| Material | $E_g$ (eV) |
|---|---|
| MgAl2S4 | 4.14 |
| AgMg3 | 0 |